## CrSiTe3 (R-3, nanostructure, 1 layer, 10 K): Cr spin moment of a one-layer CrSiTe3 flake at 10 K in a 3 T out-of-plane field, down from 2.86 muB in the bulk; the drop is attributed to a lower Curie temperature, so this is not a ground-state moment
Experimental results
value: 1.7 muB/Cr